It takes about 7.3 eV to lift an electron across the bandgap of CsBr. CsSmGeSe4 is a semiconductor whose bandgap is about 2.2 eV. Going from Cs3Bi2Br4.44I4.56 to Cs2KBiCl6, the bandgap rises from 2.13 eV to 3.35 eV. How wide is the bandgap in Cs2NaLu0.995Ce0.005Br6? It's approximately 6.46 eV. CsZnErSe3 has a wider bandgap (2.63 eV) than Cs2PtI6 (1.3 eV). CsIO3 exhibits a bandgap of 4.2 eV. CsGaSnS4 possesses a bandgap of approximately 3.02 eV. CsPbBr0.9Cl2.1 is a semiconductor whose bandgap is around 2.72 eV.